Bandgap
- W₅SiB₂: 0 eV
- Ba₂Cd(BO₂)₆: 4.59 eV
- lithium tetraborate (Li₂B₄O₇): 10.1 eV
- ThB: 0 eV
- La(CoB)₂: 0 eV
- LuB₂C₂: 0 eV
- Pd₅B₂: 0 eV
- BiB₂O₄F: 4.43 eV
- magnesium heptaboride (MgB₇): 1.9 eV
- ThPd₂B₂C: 0 eV